The band gap in KZn2BO3Br2 amounts to 5.93 eV. How wide is the band gap in CsNdTa2O7? It's approximately 4.4 eV.